| Compound | Eg (eV) |
|---|---|
| HfS0.8Se1.2 | 1.54 |
| BaHf0.64Zr0.36S3 | 1.96 |
| HfS1.36Se0.64 | 1.66 |
| NaHfCuSe3 | 1.3 |
| HfS2 | 1.96 |
| CoHf2 | 0 |